[measured] FeH14C6NCl2O5 (P-1, 100 K): unit cell = 10.78 Å³ per atom
[measured] GaH10C2N (C2/c, 230 K): unit cell = 10.00 Å³ per atom
[measured] KC4O4N2H3 (C2/c, 125 K): unit cell = 11.56 Å³ per atom
[measured] YSi2 (P6/mmm): unit cell = a = 3.85 Å, c = 4.14 Å, 17.71 Å³ per atom
[measured] Ba2Tb2Co4O11 (Pmmm): unit cell = a = 3.868 Å, b = 7.513 Å, c = 7.814 Å, 11.95 Å³ per atom
[measured] TaCl4F (I-4): unit cell = a = 12.71 Å, c = 7.84 Å, 26.39 Å³ per atom
[measured] PdTe0.60Bi0.40 (P63/mmc): unit cell = a = 4.185 Å, c = 5.676 Å
[measured] FeSb3 (Im-3, film, 30 nm, 300 K): unit cell = a = 9.154 Å